Some typical values of the bandgap are 1.21 eV for Cu2.05Mn0.98Sn0.99Se4 and 1.53 eV for SnS0.8Se1.2.